Laboratory data

In the laboratory, Cr1.5Pt4.5P (P4/mmm, powder, tetragonal 1-5-1 layered structure) shows a unit cell of a = 3.892 Å, c = 6.856 Å.

According to lab measurements, Ge (Ia-3) has a unit cell of a = 6.932 Å.

In the laboratory, Nb4GaSe8 (F-43m, powder, 300 K) shows a unit cell of a = 10.44 Å.

In the laboratory, NpCuPO (P4/nmm, 100 K) shows a unit cell of a = 3.773 Å, c = 8.189 Å, 14.57 Å³ per atom.

In the laboratory, Li2NiO3 (C2/m, powder) shows a unit cell of a = 4.91 Å, b = 8.464 Å, c = 4.978 Å.

In the laboratory, GdV6Sn6 (P6/mmm, MgFe6Ge6-type hexagonal, 300 K) shows a unit cell of a = 5.535 Å, c = 9.18 Å.

In the laboratory, CsZnVF6 (Fd-3m) shows a unit cell of a = 10.43 Å.

According to lab measurements, HfRh (Pm-3m) has a unit cell of a = 3.227 Å.

In the laboratory, CuV2S4 (Fd-3m, powder, 295 K) shows a unit cell of a = 9.808 Å.

According to lab measurements, Ce3Si2S8Cl (C2/c) has a unit cell of 23.45 Å³ per atom.

According to lab measurements, RhSb (Pnma) has a unit cell of a = 5.97 Å, b = 3.87 Å, c = 6.34 Å.

According to lab measurements, C26H8F4N4S2 (P21/c) has a unit cell of a = 7.963 Å, b = 7.062 Å, c = 19.111 Å.